The valence and conduction bands of Sr2NiWO6 are separated by about 3.17 eV. What is the bandgap of W2Zr? It has none, as it is a metal. The bandgap of Cu6GeWSe8 is about 1.59 eV. WP2 has no bandgap: it is a metal. What is the bandgap of Tc3W2? It has none, as it is a metal. $E_g$(CuWO4) = 2.3 eV. The bandgap of Na2W4O13 is 3.1 eV. CsIn0.33W1.67O6 exhibits a bandgap of around 3.5 eV. The valence and conduction bands of ZrW2O8 are separated by approximately 4.0 eV. CsZr0.5W1.5O6 has a 3.5 eV bandgap.